The band gap is 1.78 eV for C₂₂H₁₄ (P-1), 0 eV for La₂C₂I₂, 4.68 eV for cysteine (C₃H₇NO₂S), 0 eV for iron carbide, 3.85 eV for calcium selenide and 0.9 eV for dicalcium stannide (Ca₂Sn).